| composition | value [muB per Fe atom], experimental |
|---|---|
| Fe4N (Pm-3m, film, 10 K): Saturation moment of ferromagnetic Fe4N at 10 K, averaged per Fe atom over the corner and face-centre sites | 2.3 |